| Material | $E_g$ (eV) |
|---|---|
| Tl2Sn(AsSe3)2 | 1.08 |
| Tl4GeSe4 | 1.6 |
| Tl2SnTe5 | 0.25 |
| TlNi2Se2 | 0 |
| Tl2Ge2S5 | 2.6 |
| Tl4SiS4 | 2.2 |